Si (Fd-3m): Approximate solid-solubility limit of In in crystalline Si, in atomic percent (a concentration, not an energy; temperature not stated); In beyond it is electrically inactive and precipitates by measurement -> value 0.0036 at. %